Another example is CsSn0.28Ge0.72Br3, with a band gap of approximately 2.3 eV.

CsEuAsS₃ is a semiconductor with a band gap of 2.0 eV.